Measured properties

- AlH3 (R-3c, powder): Shrinkage of the alpha-AlH3 cell volume under pressure up to 7 GPa (not biaxial strain), given as the approximate bulk modulus K0 = -V dP/dV of a Birch-Murnaghan fit; positive means the volume falls as pressure rises, with no first-order transition in this range: value (lab-measured) 40 GPa
- BiMnO3 (P21/c, orthorhombic perovskite): P21/c to Pnma: value (lab-measured) 6 GPa
- SnO (P4/nmm, tetragonal alpha-PbO type, 300 K): semiconductor to metal transition at room temperature: value (lab-measured) 5 GPa
- V3O5 (C2/c): Approximate applied pressure (bulk compression, not biaxial strain) above which the metal-to-semiconductor transition of V3O5 (I2/c to P2/c, 428 K at ambient pressure) is suppressed, so that the crystal stays metallic down to 4.2 K: value (lab-measured) 9 GPa
- Co (Fm-3m, 300 K): Bulk modulus of cobalt in the hcp structure at 300 K, against 182 GPa for fcc cobalt in the same compilation of experiments: value (lab-measured) 190 GPa
- Ru (P63/mmc, powder, 300 K): Resistance of the hcp Ru cell volume to hydrostatic pressure, K0 = -V dP/dV at zero pressure (positive = volume shrinks), from a third-order Birch-Murnaghan fit of room-temperature volumes from 0 to 151 GPa (V0 = 27.122 A^3 per cell, K0' = 4.150): value (lab-measured) 323.4 GPa
- CaF2 (Pnma, 300 K): Pressure at which cubic fluorite CaF2 (Fm-3m) turns into the cotunnite phase (Pnma) on compression at 300 K in argon; fluorite is the stable form below it and Pnma above. Not an equilibrium pressure: Pnma persists down to 5 GPa on release: value (lab-measured) 9.6 GPa
- Te (P3121, trigonal Te-I to Te-II, 300 K): Te-I to Te-II structural transition from jump of dc conductivity: value (lab-measured) 4.3 GPa
- LiC (Immm, powder): Approximate pressure (compression in a diamond anvil cell, not biaxial strain) at which Immm Li2C2 transforms reversibly to a Pnma phase at room temperature, seen as a discontinuous drop of the Raman C-C stretching frequency: value (lab-measured) 15 GPa
- SmNiO3 (P21/c, powder, distorted perovskite, monoclinic insulator to metal, 20 K): insulator to metal at 20 K, from slope change of Ni K white line peak energy: value (lab-measured) 8.1 GPa
- YGa2 (P6/mmm, powder): Approximate pressure above which, on compression, hexagonal (low-c/a AlB2-type) YGa2 transforms to an orthorhombic structure: value (lab-measured) 17.5 GPa
- LaSe (Fm-3m, powder, NaCl type (B1) to CsCl type (B2)): B1 to B2 transition: value (lab-measured) 19 GPa
- Sr2IrO4 (I41/acd, tetragonal layered perovskite): disappearance of long-range magnetic order: value (lab-measured) 20 GPa
- PbF2 (Fm-3m, powder): Isothermal bulk modulus of PbF2 in the cotunnite (Pnma) structure instead of fluorite, with fitted K' = 7.9 (the Pnma phase's own value, not a difference): value (lab-measured) 47 GPa
- Al2Au (Fm-3m): Approximate pressure at which the electrical resistance of AuAl2, measured on compression to about 25 GPa, indicates a phase transition; X-ray diffraction confirms a change from the CaF2 structure to an orthorhombic phase: value (lab-measured) 12 GPa
- Zr (Im-3m, polycrystal, 295 K): Bulk modulus K0 of bcc (beta) Zr extrapolated to zero pressure, from a Vinet fit to volumes measured at 35-80 GPa and room temperature, with V0 fixed at 22.6 A^3/atom and K0' = 3.15: value (lab-measured) 95.4 GPa